Ba2Ti2Fe2As4O has no band gap: it is a metal.

Another example is Fe2SiSe4, with a band gap of approximately 0.66 eV.